RuBi3 is a metallic conductor, and has no band gap. The valence and conduction bands of YRuO3 are separated by about 0.07 eV.